## In3Pd2 (P-3m1)
Experimental results
unit cell: a = 4.537 Å, c = 5.508 Å

## TbSb2O4Cl (P4212)
Experimental results
unit cell: a = 7.785 Å

## NaSnN (P63mc, 220 K)
Experimental results
unit cell: a = 3.331 Å, c = 10.892 Å, 17.44 Å³ per atom

## NdRh6Ge4 (P-6m2)
Experimental results
unit cell: c = 3.837 Å

## Zn3P2H8O12 (Pnma)
Experimental results
unit cell: a = 10.604 Å, b = 18.283 Å, c = 5.013 Å, 9.72 Å³ per atom

## BaDy2CuO5 (Pnma)
Experimental results
unit cell: a = 12.248 Å, b = 5.66 Å, c = 7.173 Å, 13.81 Å³ per atom

## MoH14C6N2O4F2 (C2/c, 173 K)
Experimental results
unit cell: 9.67 Å³ per atom

## LiCoPO4 (Pnma, 298 K)
Experimental results
unit cell: a = 10.185 Å, b = 5.911 Å, c = 4.691 Å, 10.09 Å³ per atom

## Sr2Ti2As2OF2 (I4/mmm)
Experimental results
unit cell: a = 4.049 Å

## C8H6Br2Cl2CuN4 (P21/c, 130 K)
Experimental results
unit cell: a = 3.874 Å, b = 10.011 Å

## Ba2La2Ni(TeO6)2 (R-3, powder, 12 K)
Experimental results
unit cell: a = 5.668 Å

## CsC3N3O (P21/c, 296 K)
Experimental results
unit cell: 18.08 Å³ per atom